C18H12CuS12 (P-1, powder, 295 K): Room-temperature electrical conductivity of a compressed pellet of [Cu(tmdt)2] microcrystals under 15 kbar of applied pressure (compression, not biaxial strain); it rises almost linearly with pressure from about 7 S/cm at ambient pressure by measurement -> value 110 S/cm